| Material | Band gap (eV) |
|---|---|
| LiIO3 | 4.37 |
| KI | 6.2 |
| BiBr0.5I0.5 | 0.1 |
| K2TeI6 | 1.38 |
| La2IOs2 | 0 |
| AgI (wurtzite) | 3.0 |